According to lab measurements, CaMgC2O6 (R-3, 295 K) has a Poisson's ratio of 0.293.

According to lab measurements, La2HoNbO7 (Cmcm, 96.2% dense) has a Poisson's ratio of 0.283.

According to lab measurements, SiO2 (P3221) has a Poisson's ratio of 0.084.

In the laboratory, Cr (Im-3m, polycrystal, 295 K) shows a Poisson's ratio of 0.21.

In the laboratory, Cd (P63/mmc, polycrystal, 295 K) shows a Poisson's ratio of 0.3.

According to lab measurements, HfV2 (Fd-3m, 300 K) has a Poisson's ratio of 0.37.

In the laboratory, NbN (Fm-3m) shows a Poisson's ratio of 0.26.

According to lab measurements, Ge0.98Ga0.02Te (R3m) has a Poisson's ratio of 0.24.